Take the band gap of MgSiP2 to be about 2.03 eV.

Cr5Si3 has no band gap: it is a metal.

BaSiN2 has a 4.1 eV band gap.

OsSiZr is metallic, so its band gap is 0 eV.